The band gap of niobium arsenide is 0 eV, as it is metallic.

InAs0.4Sb0.6 is known to have a band gap of 0.1 eV.

Nickel arsenide is a metal, with no band gap.

Tl2Sn(AsS3)2 has a band gap of about 1.68 eV.

Rhodium diarsenide has a 1.15 eV band gap.

Ca6As1.01Sb0.99N2 ($E_g$ = 1.5 eV) is a semiconductor.